With a band gap of 2.1 eV, strontium tantalum oxynitride is a semiconductor.

For holmium orthoniobate (HoNbO₄), the band gap is approximately 4.93 eV.